The conduction band of Cs3Sb0.48Bi1.52Cl9 lies 2.88 eV above its valence band.

Take the forbidden gap of CsPbBr1.5Cl1.5 to be 2.72 eV.

The forbidden gap is 2.6 eV in CrVO4, against 2.0 eV in Cs2O.

Cr3Rh is a metallic conductor, and has no forbidden gap.

Cr2B5 has a forbidden gap of 0 eV. It is a metal.